The band gap is 2.15 eV for Cu₃TiO₄, 3.65 eV for ZrTiO₄, 3.33 eV for BaLa₂Ti₃O₁₀ and 3.2 eV for SrTiO₃.